Eg(Sr0.98Ba0.02SnO3) = 3.97 eV.

It takes 1.56 eV to lift an electron across the gap of B (β-rhombohedral).